Reported measurements

| formula | elastic constant C11 [GPa], experimental |
|---|---|
| BaF2 (Fm-3m, 300 K) | 88.5 |
| ZrSiO4 (I41/amd, 295 K) | 426.8 |
| NaCl (Fm-3m, 4.2 K) | 57.33 |
| BeAl2O4 (Pnma) | 438.7 |
| CdS (P63mc) | 90.7 |
| EuTe (Fm-3m, 77.6 K) | 93.6 |
| Mo (Im-3m, body-centered cubic) | 465 |
| Ca3TaGa3Si2O14 (P321, 296 K) | 156.4 |
| V3Si (Pm-3n, 77 K) | 233.6 |
| AgBr (Fm-3m, 195 K) | 63.13 |
| Fe3O4 (Fd-3m) | 260.5 |
| SmS (Fm-3m) | 122 |
| Os (P63/mmc, 300 K) | 749.5 |
| C6H6 (Pbca, 250 K) | 5.83 |
| Fe81.72Ga18.2B0.08 (Im-3m) | 215 |
| AgI (P63mc, 295 K) | 29.3 |
| K2PtBr6 (Fm-3m) | 21.6 |
| Cs2AgBiCl6 (Fm-3m, 293 K) | 42.8 |
| Zn4B6O13 (I-43m) | 312.2 |
| AlHO2 (Pmn21) | 433.5 |
| LuPO4 (I41/amd) | 320 |
| Ca5P3O12F (P63/m) | 152 |
| MoPbO4 (I41/a) | 108 |
| NiO (Fm-3m, 298 K) | 271 |